Measured properties

Researchers measured NaMg4V3O12 (I-42d) and found that its unit cell is a = 6.89 Å, c = 19.29 Å, 11.4 Å³ per atom.
When ZnMoO4 (P-1) is measured, the unit cell is 14.3 Å³ per atom.
When TiTlPO5 (Pna21, 293 K) is measured, the unit cell is a = 12.91 Å, b = 6.47 Å, c = 10.52 Å, 13.7 Å³ per atom.
Researchers measured SmRu4B4 (I41/acd) and found that its unit cell is a = 7.49 Å, c = 15.06 Å.
Researchers measured K4HgP2 (R-3m) and found that its unit cell is c = 26.98 Å.
When C8H6S2 (P21/c, 133 K) is measured, the unit cell is a = 7.73 Å, b = 5.73 Å, c = 8.93 Å.
When NiH (Fm-3m, powder, 100 K) is measured, the unit cell is a = 3.73 Å.
When Co3Si (P63/mmc, powder) is measured, the unit cell is a = 4.98 Å, c = 4.07 Å.